Sr2Ni0.6Zn0.4TeO6 is a wide-gap material whose gap is around 3.8 eV. Sn0.97Ni0.03O2 has a gap of 3.76 eV. Sr2ZnMoO6 exhibits a gap of approximately 2.7 eV. The gap of MnO2 (β) is approximately 0.26 eV. Bi2MoO6 exhibits a gap of 2.7 eV. Sr2Sb2S3O2 (Eg = 2.44 eV) is a semiconductor. For Ta0.5Hf0.5N0.5O1.5, the gap is around 2.27 eV. The accepted value for the gap of Hg2Ta2O7 is 1.8 eV. Eg(KIO3) = 4.02 eV. SrY2O4 is an insulator with a gap of 6.1 eV.